Measured properties

Al2Tb3 (P42/mnm, by magnetisation measurements, on a levitation-melted sample) by measurement -> Curie temperature 203 K
LaCrGe3 (P63/mmc, roughly, by magnetisation measurements, on a single crystal) by measurement -> Curie temperature 86 K